lanthanum monoantimonide
Forbidden gap: 0 eV

CaLa₄Ti₄O₁₅
Forbidden gap: 3.79 eV